For KVO3, $E_g$ = 3.1 eV. Take the band gap of SrNb2V2O11 to be about 2.01 eV. The valence and conduction bands of V2Zn3O8 are separated by 2.96 eV. VS4 has a 1.0 eV band gap. The band gap in Pb5(VO4)3Cl amounts to 2.99 eV. VMoO5 ($E_g$ = 1.6 eV) is a semiconductor.